Ag2CdGeS4
Band gap: 2.32 eV

GeS2
Band gap: 3.4 eV

Pb0.6Ge0.4Se
Band gap: 0.4 eV

CeNiGe3
Band gap: 0 eV

BaGe3
Band gap: 0 eV

Ti5Ge3
Band gap: 0 eV

Ge10Ir4Y5
Band gap: 0 eV

Hf2Ge
Band gap: 0 eV

Hg2GeTe4
Band gap: 0.4 eV

SrPd2Ge2
Band gap: 0 eV